For ZrV2, the band gap is zero. Zr is a metallic conductor, and has no band gap. BaZr0.84Fe0.16O3 exhibits a band gap of around 3.0 eV. ZrNi2Al has no band gap: it is a metal. What is the band gap of Zr0.2Ti0.8S3? It is around 1.19 eV. What is the band gap of Zr2Fe? It has none, as it is a metal.